E_g(GaP) = 2.26 eV. With a bandgap of approximately 0.3 eV, CeOs₄P₁₂ is a narrow-gap material. CdP₄ and GaP0.8As0.2 have bandgaps of 1.0 and 2.2 eV, respectively. With a bandgap of 1.54 eV, Ga0.2In0.8P is a semiconductor. The bandgap of OsSi₂ is 1.4 eV. LuOs₃B₂ is a metal (E_g = 0 eV). Be₅Os is a metallic conductor, and has no bandgap. E_g(OsAsS) = 1.3 eV. HfOs₂ is metallic, so its bandgap is 0 eV.